Laboratory data

Te (P3121, at 5000 nm, along c, 295 K) | experimental | refractive index 6.3
Cu2ZnGeS4 (I-4, at 886 nm) | experimental | refractive index 2.6
AlN (P63mc, film, 100 nm, at 632 nm, hexagonal wurtzite) | experimental | refractive index 2
C2H10N2O5 (P21212, at 589 nm, greatest principal value) | experimental | refractive index 1.6
RbTiPO5 (Pna21, at 632.8 nm, least principal value) | experimental | refractive index 1.8
BaSO4 (Pnma, at 589 nm, middle principal value) | experimental | refractive index 1.6
Zn2PHO5 (P-1, at 589 nm, least principal value) | experimental | refractive index 1.7
Cs3ZnBr5 (I4/mcm, at 589 nm, greatest principal value) | experimental | refractive index 1.7
InBO3 (R-3c, at 589.3 nm, in the basal plane) | experimental | refractive index 1.9
BaTiSi3O9 (P-6c2, at 589 nm, along c) | experimental | refractive index 1.8
AsS (P21/c, at 589 nm, greatest principal value) | experimental | refractive index 2.7
BP (F-43m, at 778 nm) | experimental | refractive index 3
Ba2SiO4 (Pnma, at 589 nm, greatest principal value) | experimental | refractive index 1.8
NaAlH2CO5 (Imma, at 589 nm, greatest principal value) | experimental | refractive index 1.6
Li2SO5H2 (P21, powder, at 589 nm, least principal value) | experimental | refractive index 1.5
PbWO4 (I41/a, at 632.8 nm, in the basal plane) | experimental | refractive index 2.2
N2H12CuBr4O2 (P42/mnm, powder, at 589 nm, along c) | experimental | refractive index 1.7
NaH3SO5 (Cc, at 589 nm, least principal value) | experimental | refractive index 1.4
S (Fddd, at 589.3 nm, middle principal value) | experimental | refractive index 2
NaSc(SiO3)2 (C2/c, at 589 nm, middle principal value) | experimental | refractive index 1.7
BaCl2 (Pnma, powder, at 589 nm, middle principal value) | experimental | refractive index 1.7
Cs2SO4 (Pnma, powder, at 589 nm, middle principal value) | experimental | refractive index 1.6
SrMoO4 (I41/a, at 1600 nm, along c) | experimental | refractive index 1.9
YAlO3 (Pnma, at 620 nm, orthorhombic distorted perovskite (Pbnm), greatest principal value, 300 K) | experimental | refractive index 1.9
K2TiF6 (P-3m1, powder, at 589 nm, in the basal plane) | experimental | refractive index 1.5
K2CO3 (P21/c, at 589 nm, greatest principal value) | experimental | refractive index 1.5
NiSO4 (Cmcm, powder, at 589 nm, greatest principal value) | experimental | refractive index 1.7
SrTiO3 (Pm-3m, at 600 nm) | experimental | refractive index 2.4
Y2O3 (Ia-3, polycrystal, at 1060 nm) | experimental | refractive index 1.9
SiC (P63mc, at 601.6 nm, along c, 300 K) | experimental | refractive index 2.7
FeH4(ClO)2 (C2/m, at 589 nm, greatest principal value) | experimental | refractive index 1.7
KTa0.75Nb0.25O3 (Pm-3m, at 1539 nm) | experimental | refractive index 2.2